The band gap is 1.41 eV for SnS0.34Se1.66, 1.8 eV for InTlSnS₄, 2.3 eV for CaSnN₂, 1.56 eV for Cs₂Sn₂Br₃I₃, 0.78 eV for SnZr0.58Ti0.42Se3 and 0.54 eV for SnBi₂S₄.